formula, source, smallest direct gap [eV]
"CuBiW2O8 (P-1, powder, triclinic, UV-vis absorption)", experimental, 1.95
"SnS0.8Se0.2 (Pnma, orthorhombic, UV-Vis transmission)", experimental, 1.2
"CdI2 (P-3m1, 4-layer polytype, film, 150 nm, optical absorption, 295 K)", experimental, 3.6
"FeSi2 (Cmce, at an unstated temperature, by optical absorption, revising the same authors' 0.87 eV for a polycrystalline film)", experimental, 0.89
"GeSe (Pnma, nanostructure, 2.8 nm, diffuse reflectance)", experimental, 1.6
"Mo0.999Nb0.001S2 (P63/mmc, nanostructure, absorption: A exciton peak plus a literature binding energy of 0.042 eV)", experimental, 1.89
"FeSb2 (Pnnm, orthorhombic Pnnm, optical conductivity, along b)", experimental, 0.08